| compound | unit cell, experimental |
|---|---|
| CdPH6C4N2ClO4 (P-1, 293 K) | 11.2 Å³ per atom |
| TbN (Fm-3m) | a = 4.93 Å, 15.0 Å³ per atom |
| ZrVAl (P63/mmc) | a = 5.31 Å |
| HoTaO4 (P2/c, powder, 300 K) | c = 5.3 Å |
| Cl (Cmce, 55 K) | a = 6.18 Å, b = 4.42 Å, c = 8.17 Å, 27.9 Å³ per atom |
| NbS2Cl2 (C2/m) | 21.9 Å³ per atom |
| La2SO2 (P-3m1) | a = 4.05 Å, c = 6.94 Å, 19.7 Å³ per atom |
| Sr2ScSbO6 (P21/c, powder, 295 K) | a = 5.69 Å, b = 5.68 Å |
| Mg2ZnCuO4 (Fm-3m) | a = 4.24 Å |
| KH4C3O4 (P21/c, 297 K) | 9.8 Å³ per atom |
| Tm3Ge4Pd4 (Immm) | a = 4.17 Å, b = 6.92 Å, c = 13.92 Å, 18.2 Å³ per atom |
| Pr3MoO7 (P212121, 293 K) | a = 7.51 Å, b = 7.64 Å, c = 10.9 Å, 14.2 Å³ per atom |
| Pu (P21/m, 294 K) | a = 6.18 Å, b = 4.82 Å, c = 10.96 Å |
| YFe11Ti (I4/mmm) | a = 8.48 Å, c = 4.77 Å |
| CuAu3 (Pm-3m) | a = 3.96 Å, 15.6 Å³ per atom |
| CH5O4N2SCl (P-1) | 11.0 Å³ per atom |
| Ta (P-421m, 295 K) | a = 10.21 Å, c = 5.31 Å, 18.4 Å³ per atom |
| BaCo2As2 (I4/mmm, 295 K) | a = 3.95 Å, c = 12.65 Å |
| Cu3Bi(SeO3)2O2Br (Pmmn, powder, orthorhombic Pmmn, 10 K) | a = 6.36 Å, b = 9.66 Å, c = 7.25 Å |
| Ca0.67Cd0.33CO3 (R-3c) | a = 4.97 Å, c = 16.83 Å |
| FePO4 (Pnma) | a = 9.81 Å, b = 5.79 Å, c = 4.78 Å, 11.3 Å³ per atom |
| Nb2Co4O9 (P-3c1) | a = 5.18 Å, c = 14.17 Å, 11.0 Å³ per atom |
| MgFe2O4 (P4122) | a = 5.83 Å, c = 8.22 Å, 10.0 Å³ per atom |
| Sc0.96V0.04N0.85O0.12 (Fm-3m, along c) | a = 4.52 Å |